For Zr5Si3, the band gap is zero. PrRh2Si2 is metallic, so its band gap is 0 eV. Take the band gap of CuBaSiTe3 to be 1.65 eV. ZnCe6Si2S14 ($E_g$ = 1.8 eV) is a semiconductor. Ir3Si5 exhibits a band gap of around 1.2 eV. The conduction band of FeSi4P4 lies approximately 1.18 eV above its valence band. Mn0.47Zn0.53SiN2 ($E_g$ = 3.8 eV) is a wide-gap material. Cu2.06Zn1.02Ge0.57Si0.41Se4 exhibits a band gap of about 1.54 eV. What is the band gap of Na8Si46? It has none, as it is a metal. TaGeSi is a metal, with no band gap.